Table 9. Band gap of some solids
Material	Eg (eV)
Tl0.8In0.8Sn0.2Se2	1.79
SiSn2S4	2.0
Na3Sn2ClF6	3.88
Ga2Sn2S5	2.14